{"formula": "Rb2WO4 (C2/m, powder)", "source": "measured", "unit cell": "a = 12.841 Å, b = 6.285 Å, c = 7.854 Å"}
{"formula": "K3RhC6N6 (Pbcn, 296 K)", "source": "measured", "unit cell": "a = 10.509 Å, b = 8.457 Å, c = 13.581 Å, 18.86 Å³ per atom"}
{"formula": "DyFe6Ge6 (Cmcm, 250 K)", "source": "measured", "unit cell": "a = 8.119 Å, b = 17.67 Å, c = 5.119 Å"}
{"formula": "CoTa1.5Nb0.5O6 (P42/mnm)", "source": "measured", "unit cell": "a = 4.738 Å, c = 9.169 Å"}
{"formula": "C36H22Br3N10 (P-1, 293 K)", "source": "measured", "unit cell": "c = 17.875 Å"}
{"formula": "Mn13Si2SbO24 (P31m)", "source": "measured", "unit cell": "a = 11.563 Å, c = 11.1 Å, 10.71 Å³ per atom"}
{"formula": "CdH8C6S2N6 (Pbcn, 296 K)", "source": "measured", "unit cell": "a = 13.327 Å, b = 10.232 Å, c = 8.065 Å, 11.95 Å³ per atom"}
{"formula": "Mo2P2PbO12 (P21/c)", "source": "measured", "unit cell": "13.53 Å³ per atom"}